Measured properties

- NpAl2 (Fd-3m, polycrystal, for Np): ordered moment (lab-measured) 1.51 μB
- CeMg3 (Fm-3m, with a Néel temperature of 4 K, at 2 K, by neutron diffraction, for Ce): ordered moment (lab-measured) 0.59 μB
- LiCu2O2 (Pnma, give or take 0.15, the largest in an elliptical helix, the least 0.45 μB, at 12 K, by NMR and neutron diffraction, on a single crystal, for Cu): ordered moment (lab-measured) 0.85 μB
- FeRh (Pm-3m, for Fe): ordered moment (lab-measured) 3.3 μB
- UPdSn (P63mc, antiferromagnetic phase, for U): ordered moment (lab-measured) 2 μB
- NiCO3 (R-3c, at 4.5 K, by neutron diffraction, on a powder, for Ni): ordered moment (lab-measured) 1.9 μB
- MnNi3 (Pm-3m, for Ni): ordered moment (lab-measured) 0.3 μB
- EuCo2P2 (I4/mmm, ThCr2Si2-type tetragonal, for Eu, 15 K): ordered moment (lab-measured) 6.9 μB
- NdMnGe (P4/nmm, powder, for Mn, 2 K): ordered moment (lab-measured) 3.17 μB
- YbMnSb2 (Pnma, orthorhombic Pnma, for Mn): ordered moment (lab-measured) 3.17 μB
- TlCu1.55Fe0.45Se2 (I4/mmm, ThCr2Si2-type body-centred tetragonal, for Fe): ordered moment (lab-measured) 0.66 μB
- ScCrO3 (Pnma, at 1.5 K, by neutron diffraction, on a powder, for Cr): ordered moment (lab-measured) 2.7 μB